BiBr
Band gap: 0.22 eV

Hg3Bi2S2Cl8
Band gap: 3.26 eV